When NiRh2S4 (Fd-3m, ceramic, cubic spinel) is measured, the unit cell is a = 9.71 Å. When TbAl2Pt5 (I4/mmm, polycrystal) is measured, the unit cell is a = 4.079 Å, c = 14.985 Å.